Energy gap
- K2ZnS2: 3.9 eV
- Cd0.9Zn0.1Te: 1.57 eV